The energy gap is 2.35 eV for Cu3TaSe4, 3.27 eV for Sr0.95Ti0.95Cu0.05O3, 2.0 eV for La5Cu6.33O4S7, 1.21 eV for Cu2.05Mn0.98Sn0.99Se4, 1.69 eV for Cu2PbSiS4, 2.04 eV for Ca2CuO2Cl2, 0 eV for UAgCu4, 0 eV for LaNi2Cu3, 2.99 eV for CuBr and 1.4 eV for CuTeCl.